Zinc manganese oxide is a semiconductor with a bandgap of approximately 1.7 eV.

The bandgap is 4.14 eV in Sr2ZnTeO6, against 1.78 eV in DyMn2O5.

Take the bandgap of La2CrO6 to be 2.39 eV.

How wide is the bandgap in Si3(BiO3)4? It's 4.35 eV.

For SrMnGe2O6, the bandgap is 3.39 eV.